The valence and conduction bands of samarium oxide chloride (SmOCl) are separated by 4.74 eV.

With an energy gap of 3.6 eV, zinc hydroxide fluoride (Zn(OH)F) is a wide-gap material.

Take the energy gap of LiBi4Nb3O14 to be approximately 3.0 eV.

For rubidium molybdenyl iodate (RbMoO3(IO3)), $E_g$ = 3.1 eV.

SBT exhibits an energy gap of 4.0 eV.

Strontium pyroniobate exhibits an energy gap of 3.9 eV.